What is the gap of ZnSnSb2? It is approximately 0.4 eV.

The valence and conduction bands of InSb are separated by around 0.17 eV.

The gap in Ag5SbS4 amounts to 1.6 eV.

The gap of V3Sb is 0 eV, as it is metallic.

Sr(SbO3)2 is a wide-gap material. Its gap is 5.0 eV.

The gap in Ba4SiSb2Se11 amounts to about 1.43 eV.

Ga0.6In0.4Sb (E_g = 0.4 eV) is a narrow-gap material.

Eu(CdSb)2 has a gap of 0.52 eV.

RuSb2 has a 0.3 eV gap.

With a gap of about 3.1 eV, Ti0.95Sb0.05O2 is a wide-gap material.